For Bi3Te, the band gap is zero.

Bi(SbTe2)3 exhibits a band gap of about 0.17 eV.

Consider CsCuTeS3, which has a band gap of approximately 2.15 eV.

Consider lanthanum(III) telluride, which has a band gap of 1.4 eV.